The conduction band of sodium antimony disulfide lies around 1.73 eV above its valence band. The conduction band of caesium antimony chloride lies 3.0 eV above its valence band. Chromium diantimonide (CrSb2) exhibits a bandgap of 0.16 eV. How wide is the bandgap in antimony selenide iodide? It's about 1.7 eV. With a bandgap of approximately 0.43 eV, Ca5Ga2Sb6 is a narrow-gap material. KHgSb ($E_g$ = 0.2 eV) is a narrow-gap material.